Table 3. Band gap of some solids
Material	$E_g$ (eV)
V3Si	0
Ca3WO6	3.6
MgWO4	4.06
BiFeWO6	2.35